Laboratory data

As2O3 (P21/c, 298.15 K) was studied experimentally, and its formation enthalpy equals -654.7 kJ/mol.

As measured, ZnTe (F-43m, 298 K) is found to have a formation enthalpy of -120 kJ/mol.

As measured, Fe4N (Pm-3m, at 298 K) is found to have a formation enthalpy of -10.9 kJ/mol.

As measured, ScRh (Pm-3m, powder) is found to have a formation enthalpy of -189 kJ/mol.